Reported measurements

| compound | value [V], measured |
|---|---|
| Li2MnO3 (C2/m, film): Voltage against Li metal of the plateau at which Li is first removed from Li2MnO3, leaving Li vacancies (x from 0.27 to 0.63 in Li2-xMnO3); approximate, measured while charging at 0.1 C, so it includes overpotential and is not the dilute-vacancy limit | 4.6 |
| Te2Mo (P63/mmc, 77 K): Position of the filled in-gap state at a single Br-on-Te dopant in n-type bulk 2H-MoTe2, as the sample bias of its tunnelling-conductance peak at 77 K (approximate; negative = below the Fermi level, which lies near the conduction band edge, about 1 eV above the valence band); about 2.8e18 Br per cm3 | -0.7 |
| NaFeO2 (R-3m, powder): approximate plateau voltage against Na metal for reversibly taking Na out of layered NaFeO2, over 80–100 mAh/g (numerically the free energy in eV to move one Na into the metal, at high vacancy content) | 3.3 |